| formula | unit cell, lab-measured |
|---|---|
| AgH2ClO5 (Pbca) | a = 7.829 Å, b = 13.56 Å, c = 8.122 Å, 11.98 Å³ per atom |
| C6H8O5Cl4 (P-1, 115 K) | 11.63 Å³ per atom |
| TiC0.89N0.11 (Fm-3m, 298 K) | a = 4.314 Å |
| CaV3O7 (Pnma, 225 K) | a = 10.431 Å, b = 10.366 Å, c = 5.292 Å, 13.00 Å³ per atom |
| Tb2Ti2O7 (Fd-3m, cubic pyrochlore, 0.5 K) | a = 10.13 Å |
| LaB3O6 (C2/c) | 10.53 Å³ per atom |
| RbBS3 (P21/c) | 23.33 Å³ per atom |
| YInAg2 (Fm-3m) | a = 6.914 Å, 20.66 Å³ per atom |
| CeVO4 (I41/a) | a = 5.165 Å, c = 11.848 Å |
| Ti0.418Cr0.426Pt3.156 (Pm-3m) | a = 3.903 Å |
| Al2ZnO4 (Fd-3m, nanostructure) | a = 8.071 Å |
| C6H15O4N (P-3, 300 K) | a = 8.24 Å, c = 6.757 Å, 7.64 Å³ per atom |